Sm2Ir2O7 (Fd-3m, powder, cubic pyrochlore, 300 K): iso-structural transition, rearrangement of IrO6 octahedra by measurement -> value 11.2 GPa
NiS2 (Pa-3, pyrite): insulator to antiferromagnetic metal transition (approximate) by measurement -> value 2.5 GPa
P (Cmce, orthorhombic (A17)): orthorhombic to rhombohedral by measurement -> value 5 GPa
BaMg(CO3)2 (R-3c, 295 K): Linear modulus along the a axis under hydrostatic pressure, -a dP/da (inverse linear compressibility; positive means a shrinks), of the R-3c phase at room temperature, below the transition at 2.32 GPa; uncertainty 53 GPa by measurement -> value 444 GPa